Te2Br has a band gap of 0.6 eV.

The band gap of TlInTe2 (0.86 eV) is narrower than that of CsCdTmTe3 (2.01 eV).

Sc6FeTe2 has no band gap: it is a metal.